AuPb2
Bandgap: 0 eV

caesium auride
Bandgap: 2.5 eV